RbMoO3(IO3)
Bandgap: 3.1 eV

RbZn2BBr2O3
Bandgap: 5.79 eV

CaRbFe4As4
Bandgap: 0 eV

Rb2ZrCl4Br2
Bandgap: 3.78 eV

RbC8
Bandgap: 0 eV

RbF
Bandgap: 10.3 eV